Table 5. Band gap of some solids
Material	Eg (eV)
Ti5S	0
TiB	0
PbHg3Ti4O12	2.12
Ti0.9375V0.0625O2	2.91
Na2Ti6O13	3.5
CeTi2O6	2.7